Zr75Rh25 has no forbidden gap: it is a metal.

For RhZr, the forbidden gap is zero.

The forbidden gap of La3Rh4Pb13 is 0 eV, as it is metallic.

Dirhodium phosphide is a metallic conductor, and has no forbidden gap.

Ce2Ge5Rh3 is metallic, so its forbidden gap is 0 eV.

What is the forbidden gap of Ce2RhIn8? It has none, as it is a metal.

Take the forbidden gap of lanthanum rhodium oxide to be 1.6 eV.

For Rh3Te4, the forbidden gap is zero.

URhIn5 is a metal (E_g = 0 eV).

The forbidden gap of LaRhSb is 0 eV, as it is metallic.